Zn0.92Cd0.08Se
Band gap: 2.61 eV

CdGa₂Se₄
Band gap: 2.43 eV